{"formula": "Fe (Im-3m, 77 K): Saturation magnetization at 77 K of bcc Fe with 3.1 at.% Be (and 0.13 at.% Al), down from 1.76e6 A/m for pure Fe in the same work", "source": "measured", "value [1e6 A/m]": 1.7}
{"formula": "Fe (Im-3m, 77 K): Saturation magnetization at 77 K of bcc Fe with 6.8 at.% Be (and 0.4 at.% Al), down from 1.76e6 A/m for pure Fe in the same work", "source": "measured", "value [1e6 A/m]": 1.65}